Forbidden gap
- KMo6S8: 0 eV
- BaPS3: 4.3 eV
- potassium dithioferrate (KFeS2): 0.35 eV
- MnTa3S6: 0 eV